| Compound | Band gap (eV) |
|---|---|
| Cs2O | 2.0 |
| Cs4PbI6 | 3.38 |
| CsGeI3 | 1.6 |
| Cs2ZnSn3Se8 | 2.12 |